MgSO4 (Pnma, powder, 4.2 K) | measured | unit cell a = 8.582 Å
BaBe2Si2O7 (Pmn21, 293 K) | measured | unit cell a = 11.649 Å, b = 4.918 Å, c = 4.675 Å, 11.16 Å³ per atom
H4C2SN4 (P21/c, 100 K) | measured | unit cell 10.24 Å³ per atom
KBa4AuC4O4 (I4/mmm) | measured | unit cell a = 5.937 Å, c = 15.242 Å, 19.19 Å³ per atom
C10H7FN2O2 (P21, 293 K) | measured | unit cell 10.26 Å³ per atom
Rb2Ni3S4 (Fmmm) | measured | unit cell a = 5.862 Å, b = 9.937 Å, c = 13.758 Å
NaCrSi0.5Ge1.5O6 (C2/c, 10 K) | measured | unit cell a = 9.825 Å, b = 8.814 Å, c = 5.405 Å
Sn0.963Pd2.001Au0.036 (Pnma) | measured | unit cell a = 5.639 Å, b = 4.302 Å, c = 8.095 Å
NdTl3 (Pm-3m) | measured | unit cell a = 4.737 Å, 26.57 Å³ per atom
In1.78Ce0.22O3 (Ia-3, nanostructure) | measured | unit cell a = 10.19 Å
ZrHg3S2Cl6 (P21/c) | measured | unit cell 26.16 Å³ per atom
Sr3ZnPtO6 (R-3c, 293 K) | measured | unit cell a = 9.627 Å, c = 11.229 Å
Bi2PbS4 (Pnma) | measured | unit cell a = 11.742 Å, b = 4.081 Å, c = 14.522 Å, 24.86 Å³ per atom
Ba3LaRu2O9 (P63/mmc, 6-layer polytype, powder, 11 K) | measured | unit cell a = 5.949 Å, c = 14.998 Å
Ga2O3 (R-3c, powder) | measured | unit cell a = 4.982 Å, c = 13.433 Å
BaAlAu (P213) | measured | unit cell a = 6.965 Å